According to lab measurements, Gd4RuMg (F-43m, powder) has a unit cell of a = 13.814 Å.

In the laboratory, SiP (Cmc21, 293 K) shows a unit cell of a = 3.526 Å, b = 20.563 Å, c = 13.666 Å, 20.64 Å³ per atom.

In the laboratory, Ca4Al6SO16 (I23) shows a unit cell of a = 9.19 Å, 14.37 Å³ per atom.

According to lab measurements, V2.49Mn0.51Si (Pm-3n) has a unit cell of a = 4.679 Å.

According to lab measurements, Ba6Fe8S15 (I4/m) has a unit cell of a = 11.408 Å, c = 10.256 Å, 23.01 Å³ per atom.

In the laboratory, CoSnF6 (R-3) shows a unit cell of a = 5.211 Å, c = 13.933 Å, 13.65 Å³ per atom.

In the laboratory, C16H24Cl4CuN2 (C2, 293 K) shows a unit cell of 11.23 Å³ per atom.

In the laboratory, C9H7N3 (P-1, 100 K) shows a unit cell of 10.68 Å³ per atom.